Take the energy gap of Y2O3 to be 5.6 eV. LaS3Y has an energy gap of around 2.0 eV. Ge2Y is a metallic conductor, and has no energy gap. YFe4P12 is a metallic conductor, and has no energy gap. For Cu3YSe3, Eg = 0.88 eV. What is the energy gap of CoGeY? It has none, as it is a metal.